Table 7. Band gap of some solids
Material	Eg (eV)
Na3CuSnSe4	2.07
InSe	1.25
ZnCd2Se3	1.99
GeSe2	2.5
ZnSc2Se4	1.35
K2Cd(SeO3)2	4.77